With a band gap of 3.43 eV, LiMgVO₄ is a wide-gap material.

Sr₂TiO₄ possesses a band gap of around 3.52 eV.

The valence and conduction bands of Ba₂TeO are separated by about 2.93 eV.

Ba₂GdSbO₆ is known to have a band gap of about 4.46 eV.